Measurements on CsFeO2 (Pbca, powder, for Fe) yield an ordered moment of 3.9 μB.
By experiment, one obtains for Fe3P (I-4, for Fe) an ordered moment of 1.83 μB.
By experiment, one obtains for DyCoSi2 (Cmcm, give or take 0.2, at 1.5 K, by neutron diffraction, on a polycrystal, for Dy) an ordered moment of 5.5 μB.
By experiment, one obtains for CoO (Fm-3m, for Co) an ordered moment of 3.98 μB.
By experiment, one obtains for Co2VAl (Fm-3m, for Co) an ordered moment of 0.92 μB.
Measurements on CeAu2Ge2 (I4/mmm, powder, ThCr2Si2-type tetragonal, for Ce, 1.5 K) yield an ordered moment of 1.88 μB.
Measurements on FeNi (Fm-3m, for Ni) yield an ordered moment of 0.6 μB.
By experiment, one obtains for UAs2 (P4/nmm, for U) an ordered moment of 1.61 μB.
By experiment, one obtains for FeHO2 (Pnma, powder, for Fe) an ordered moment of 3.8 μB.
Measurements on Gd(CoB)2 (I4/mmm, powder, for Gd, 6 K) yield an ordered moment of 6.8 μB.
By experiment, one obtains for Li2IrO3 (C2/m, powder, for Ir, 5.9 K) an ordered moment of 0.4 μB.
By experiment, one obtains for Pb2VO(PO4)2 (P21/c, at 1.5 K, by neutron diffraction, on a single crystal, for V) an ordered moment of 0.68 μB.
Measurements on MnGa4 (Im-3m, at 1.5 K, by neutron powder diffraction, on a polycrystal, for Mn) yield an ordered moment of 0.8 μB.
Measurements on Cr2Si2Th (I4/mmm, give or take 0.15, at 1.5 K, by neutron diffraction, on a powder, for Cr) yield an ordered moment of 1.2 μB.
By experiment, one obtains for Nd2NaRuO6 (P21/c, at 4 K, by neutron diffraction, on a powder, for Nd) an ordered moment of 2.31 μB.
Measurements on Ba2FeBiS5 (Pnma, at a low temperature, by neutron diffraction, on a powder, for Fe) yield an ordered moment of 3.78 μB.
Measurements on MnAlCoNi (Pm-3m, for Mn, 6 K) yield an ordered moment of 3.13 μB.
By experiment, one obtains for YbMnO3 (P63cm, hexagonal manganite, for Mn, 30 K) an ordered moment of 3.32 μB.
Measurements on Gd(SiNi)2 (I4/mmm, taking the modulation as an antiphase structure of equal moments, at 2 K, by neutron diffraction, on a polycrystal, for Gd) yield an ordered moment of 7 μB.
Measurements on MnNi (P4/mmm, powder, for Mn) yield an ordered moment of 4 μB.
By experiment, one obtains for ErFe6Ga6 (I4/mmm, for Fe, 2 K) an ordered moment of 1.7 μB.
By experiment, one obtains for Pr2Mn2Se2O3 (Immm, powder, for Mn, 12 K) an ordered moment of 4.219 μB.
Measurements on MnNiSi (Pnma, for Mn) yield an ordered moment of 2.7 μB.
By experiment, one obtains for Ba2CoGe2O7 (P-421m, extrapolated to 0 K, by neutron diffraction, on a single crystal, for Co) an ordered moment of 2.81 μB.